Reported measurements

| formula | unit cell, measured |
|---|---|
| Ba6Li2Pb3P12O40 (P-1, 293 K) | a = 7.53 Å, b = 7.82 Å, c = 15.73 Å |
| Ba2LaNbO6 (C2/m, 300 K) | 15.6 Å³ per atom |
| SrLaAlO4 (I4/mmm) | c = 12.64 Å |
| C12H12Cl4N2O2U (P-1, 298 K) | 12.9 Å³ per atom |